Band gap
- Ba₃In₂O₆: 2.8 eV
- BaSbPt: 0 eV
- Ba₂ThS₆: 2.46 eV
- BaMn₂Sb₂: 0.41 eV